Laboratory data

[measured] B3H9C2N4Cl2 (P-1, 173 K): unit cell = 11.32 Å³ per atom
[measured] NdAgMg (P-62m): unit cell = a = 7.757 Å, c = 4.261 Å